| composition | hyperfine field [T], measured |
|---|---|
| MnAu2 (I4/mmm, at 4.2 K, by Mössbauer spectroscopy, for Au) | 159 |
| Pd2MnSn (Fm-3m, at 10 K, by Mössbauer spectroscopy, for Sn) | 3.8 |
| Fe3Si (Fm-3m, the largest, at Fe with eight Fe neighbours, at 5.2 K, by Mössbauer spectroscopy, on a single crystal, for Fe) | 33.6 |
| CoAl2O4 (Fd-3m, at 1.6 K, by zero-field NMR, on a powder, for Co) | 4.33 |
| CeFeAsO (P4/nmm, in an orthorhombic distortion of the structure, at 12 K, by Mössbauer spectroscopy, on a polycrystal, for Fe) | 5.6 |
| Ba2Y(CuO2)3 (P4/mmm, at the planar Cu site, the largest, by zero-field NMR, for Cu) | 8 |